Ge38Sb8I8 has a 1.16 eV gap.

What is the gap of SiSbTe3? It is 0.6 eV.